The valence and conduction bands of SrCu2O2 are separated by about 3.3 eV.

For Bi4ClI3O4, the band gap is approximately 1.81 eV.

CaIrO3 has a band gap of 0.34 eV.

How wide is the band gap in Sr2FeNbO6? It's around 2.06 eV.

How wide is the band gap in DyNbO4? It's 4.93 eV.

What is the band gap of CaO? It is around 7.0 eV.